Experimental results

Experiments find that Hg3Cl4O (P213) has a unit cell of a = 9.26 Å, 24.8 Å³ per atom.

Experiment gives MnSeO4 (Pnma, powder) a unit cell of a = 9.22 Å.

Experiments find that CuH4C5NCl (P21/c, 100 K) has a unit cell of 11.2 Å³ per atom.

Experiment gives CuCr1.5Ti0.5Se4 (Fd-3m, 293 K) a unit cell of a = 10.4 Å.

Experiments find that Y2Fe17 (R-3m, powder, 10 K) has a unit cell of a = 8.5 Å, c = 12.43 Å.

Experiment gives Zr5AlSn3 (P63/mcm) a unit cell of c = 5.87 Å.

Experiment gives NaH8C3S3N3O3 (P21/c, 298 K) a unit cell of 11.7 Å³ per atom.

Experiments find that H10AuC6Cl (P41, 100 K) has a unit cell of a = 8.39 Å, c = 11.23 Å, 11.0 Å³ per atom.